Reported measurements

CdTe (P63mc): Heat of transition of CdTe into the rocksalt structure starting from zinc blende (not from wurtzite): H(rocksalt) minus H(zinc blende) at the room-temperature transition pressure of 33.3 kbar, positive meaning heat is absorbed. It includes the P*dV term, so it is not the zero-pressure energy difference | measured | value 6.6 10^2 cal/mol